LiIn(IO₃)₄
Energy gap: 4.27 eV

BiOBr0.375I0.625
Energy gap: 1.76 eV

calcium iodide
Energy gap: 6.0 eV

stannic iodate (Sn(IO₃)₄)
Energy gap: 3.96 eV

cesium titanium iodide (Cs₂TiI₆)
Energy gap: 1.02 eV

Mo₆I₂S₆
Energy gap: 0 eV